According to lab measurements, FePd (P4/mmm, 300 K) has an elastic constant C44 of 92 GPa.
According to lab measurements, Ag0.96Au0.04 (Fm-3m) has an elastic constant C44 of 47 GPa.
In the laboratory, Li (Im-3m, 300 K) shows an elastic constant C44 of 8.8 GPa.
According to lab measurements, AlSb (F-43m) has an elastic constant C44 of 41 GPa.
In the laboratory, Fe0.107Ni0.893 (Fm-3m, 4 K) shows an elastic constant C44 of 130 GPa.
According to lab measurements, Ni54Mn23Al23 (Fm-3m, cubic Heusler parent phase (mixed L21+B2), 300 K) has an elastic constant C44 of 111 GPa.
According to lab measurements, BaClF (P4/nmm) has an elastic constant C44 of 20 GPa.
According to lab measurements, SiO2 (C2/c) has an elastic constant C44 of 68 GPa.